SrPt₄Ge₁₂ has an energy gap of 0 eV. It is a metal.

What is the energy gap of Cu2.07Zn1.06Ge0.86Si0.10Se4? It is around 1.36 eV.